Laboratory data

compound, source, standard entropy [J/(mol K)]
"Rb2CO3 (P21/c, 298.15 K)", experimental, 181.3
"BiSe (P-3m1, powder, 298 K)", experimental, 106
"Ca(OH)2 (P-3m1, 298.15 K)", experimental, 83.4
"Ga2S3 (Cc, powder, monoclinic ordered metal-deficient zinc blende, 298 K)", experimental, 142.8
"MnTe2 (Pa-3, 298.15 K)", experimental, 145
"In0.5P0.5 (F-43m, 298 K)", experimental, 31.38
"Ca5(PO4)3F (P63/m, 298.15 K)", experimental, 387.9
"Se (P3221, 298.15 K)", experimental, 42.27